HgI₂ (tetragonal)
Gap: 2.13 eV

HgSb₄S₈
Gap: 1.68 eV

Hg₂GeTe₄
Gap: 0.4 eV

Hg₃AsSe₄Br
Gap: 2.1 eV